The band gap is 1.08 eV in Ru2Si3 (orthorhombic), against 0.25 eV in Pr2Ru2O7.

LaRuSn3 is metallic, so its band gap is 0 eV.

Another example is RuSb2, with a band gap of 0.3 eV.